The band gap of BaFe2Al9 is 0 eV, as it is metallic.

What is the band gap of BaPtSi3? It has none, as it is a metal.

The band gap of Ag2BaSnS4 is around 1.88 eV.

Eg(BaTi4O9) = 3.7 eV.

The valence and conduction bands of BaTi(PO4)2 are separated by approximately 3.8 eV.

The band gap of Ba2V2O7 is about 3.09 eV.